With a band gap of approximately 3.28 eV, Cs3Bi2Cl9 is a wide-gap material. Going from Cs(SbS2)2 to CsSnBr2Cl, the band gap rises from 2.05 eV to 2.1 eV. $E_g$(CsInTe2) = 2.16 eV. Going from CsCu5S3 to CsAu(IO3)4, the band gap rises from 1.41 eV to 2.6 eV. Another example is CsEuBr3, with a band gap of 2.9 eV. CsLa2Ti2NbO10 has a wider band gap (3.85 eV) than Cs2FeAgCl6 (1.55 eV). CsI3 is known to have a band gap of 1.79 eV.